Laboratory data

compound & method & unit cell \\
\hline
VAs (Pnma, powder) & experiment & a = 5.85 Å, b = 3.37 Å, c = 6.29 Å \\
KNaThF6 (P-3) & experiment & a = 6.31 Å, c = 7.89 Å, 15.1 Å³ per atom \\
PrMgPb (I4/mmm, powder, 295 K) & experiment & a = 4.53 Å, c = 16.33 Å \\
LaMn2Si2 (I4/mmm, powder, ThCr2Si2-type tetragonal, 300 K) & experiment & c = 10.62 Å \\